For tin(IV) nitride (Sn₃N₄), the band gap is 1.55 eV. For Zn₂NCl, the band gap is 3.21 eV. LaPtBN is a metal, with no band gap. The accepted value for the band gap of CaMgZnN₂ is 2.45 eV. Li0.8Zn0.2Ge1.8Ga0.2N3 is a wide-gap material whose band gap is approximately 3.54 eV. It takes about 3.5 eV to lift an electron across the band gap of cuprous thiocyanate. Another example is NiC₂(SN)₂, with a band gap of approximately 2.5 eV. The band gap is 4.2 eV in MnC₂(SN)₂, against 2.78 eV in Zn0.24Ga0.76N0.76O0.24. Consider C₅H₆ClN₃O₂, which has a band gap of 2.87 eV.